It takes about 2.16 eV to lift an electron across the bandgap of AlAs.

AlSnBO4 (Eg = 3.73 eV) is a wide-gap material.

The bandgap of NaAl11O17 is 6.0 eV.

AlP is a semiconductor whose bandgap is 2.45 eV.